Some typical values of the band-gap energy are 2.16 eV for Cs2CdSn3Se8, 8.0 eV for CdF2, 2.79 eV for K2Au4CdS4 and 2.66 eV for Zn0.97Cd0.03Se.